What is the band gap of Ce2Re3Si5? It has none, as it is a metal.

The band gap of W3Re is 0 eV, as it is metallic.

Mo3Re is a metallic conductor, and has no band gap.

ReSi1.75 ($E_g$ = 0.15 eV) is a narrow-gap material.

For RbH, the band gap is 4.91 eV.

Rb2TeI6 is characterized by a band gap of 1.43 eV.

$E_g$(RbCuTeS3) = 1.95 eV.

Rb2Gd4Cu4S9 is a semiconductor. Its band gap is 1.94 eV.

The accepted value for the band gap of RbIO3 is about 4.0 eV.

Rb3Ta2AsS11 ($E_g$ = 2.21 eV) is a semiconductor.